Laboratory data

Na0.70Ga4.72Ti2.28O12 (Pbam, powder, orthorhombic octagonal-tunnel structure, n = 7) | experimental | unit cell a = 15.805 Å, b = 9.333 Å, c = 2.998 Å
Sc0.83Al0.17F3 (Pm-3m, cubic ScF3 type, 300 K) | experimental | unit cell a = 3.946 Å
GdTlS2 (R-3m) | experimental | unit cell a = 4.048 Å, c = 22.4 Å
LiMn2O4 (Fd-3m, powder) | experimental | unit cell a = 8.237 Å
BaLi2Mg2Ge2 (R-3m, 298 K) | experimental | unit cell a = 4.607 Å, c = 26.14 Å
K3Na3Nb8P5O35 (R32) | experimental | unit cell a = 8.961 Å, c = 30.204 Å, 12.97 Å³ per atom
Cr2H10C2N2O7 (C2/c, 293 K) | experimental | unit cell 9.43 Å³ per atom
Na2KBN2 (I4/mmm, powder) | experimental | unit cell a = 4.236 Å, c = 10.301 Å
KZnH5C2P2O6 (P-1, 293 K) | experimental | unit cell 11.18 Å³ per atom
C8H4F2INO (P-1, 90 K) | experimental | unit cell 12.67 Å³ per atom
H8CN3ClO (Pmna, 293 K) | experimental | unit cell a = 7.909 Å, b = 17.113 Å, c = 8.049 Å, 9.73 Å³ per atom
NaSnAu (Pnma) | experimental | unit cell a = 7.476 Å, b = 4.53 Å, c = 8.088 Å, 22.83 Å³ per atom
BaAl2Ge2 (Pnma) | experimental | unit cell a = 10.21 Å, b = 4.276 Å, c = 10.987 Å, 23.98 Å³ per atom
WS1.8Se0.2 (P63/mmc) | experimental | unit cell c = 12.464 Å
C4H10O3S (P21/c, 150 K) | experimental | unit cell 8.80 Å³ per atom
NiAsSe (P213) | experimental | unit cell a = 5.847 Å, 16.66 Å³ per atom